Table 6. Forbidden gap of some solids
Material	Eg (eV)
RuS2	1.3
Na6ZnS4	3.47
CoPS	0.4
VS4	1.0
AgCdAsS3	2.2
LaS3Y	2.0
PdS2	0.7
Ag2SO4	3.86
Ce2S3	2.0
GdScS3	2.1